For lanthanum monoselenide, the forbidden gap is zero. Consider ZnCr₂Se₄, which has a forbidden gap of approximately 1.28 eV. Eg(LiAsSe₂) = 1.06 eV. Zinc monoselenide is characterized by a forbidden gap of 2.7 eV. What is the forbidden gap of Nb₃Se₁₂I? It is approximately 0.2 eV. Take the forbidden gap of Cu₃AsSe₄ (I-42m) to be 0.88 eV. It takes 1.45 eV to lift an electron across the forbidden gap of CuSe₂Cl. Consider Li₂ZnSnSe₄, which has a forbidden gap of 2.0 eV. TlFeSe₂ has a 0.68 eV forbidden gap. LaFS0.11Se0.89 is characterized by a forbidden gap of approximately 2.23 eV.